Li₂GeTeO₆
Band gap: 4.65 eV

Tl₂Ge₂S₅
Band gap: 2.6 eV

K₂EuGeSe₅
Band gap: 1.84 eV

Cu2.06Zn1.02Ge0.57Si0.41Se4
Band gap: 1.54 eV